KTaO3 (perovskite)
Gap: 3.57 eV

Zn3Ta2O8
Gap: 4.5 eV

ditantalum nitride (Ta2N)
Gap: 0 eV

Nb0.78Ta0.22CuO3
Gap: 1.97 eV

tantalum triselenide
Gap: 0 eV

Ta2Se
Gap: 0 eV